How wide is the band gap in CsZnYSe3? It's approximately 2.41 eV. Tl4GeSe4 ($E_g$ = 1.6 eV) is a semiconductor. Rb3Cu8Se6 is a metal ($E_g$ = 0 eV). Ga0.4In1.6Se3 is known to have a band gap of 2.04 eV. Zn0.59Be0.41Se is known to have a band gap of around 3.64 eV. CsInSe2's band gap is around 2.81 eV. K2Cu2Sn2Se6 ($E_g$ = 1.04 eV) is a semiconductor. Going from gold monoselenide (AuSe) to Sr0.25Pb1.75GeSe4, the band gap rises from 0.6 eV to 1.45 eV. Cu2BaSnSe3S's band gap is 1.55 eV.